It takes 2.36 eV to lift an electron across the band gap of Cs₂InAgBr₆. Consider NaIn0.9Fe0.1O2, which has a band gap of 2.8 eV. Take the band gap of Tl₂InGaTe₄ to be 0.88 eV. Li₂In₂GeS₆ is a wide-gap material whose band gap is 3.45 eV. Ga1.2In0.8O3 is known to have a band gap of about 3.82 eV. The conduction band of Ba₃In₂O₆ lies approximately 2.8 eV above its valence band. With a band gap of about 0.7 eV, InAs0.66P0.34 is a semiconductor. SmInO₃ has a 4.12 eV band gap. For In1.2Ga0.8HgSe4, the band gap is 1.79 eV. Eg(Ag₂In₂GeSe₆) = 1.55 eV.